ScN (Fm-3m, film): Limit of the single-phase rocksalt structure when Ta replaces Sc in ScN: the Sc fraction x in ScxTa1-xN above which films stay pure rocksalt after 20 min at 1200 °C in N2 (that is, up to about 43% Ta); with more Ta the layered P63/mmc ScTaN2 phase appears | experimental | value 0.57 Sc/(Sc+Ta) cation fraction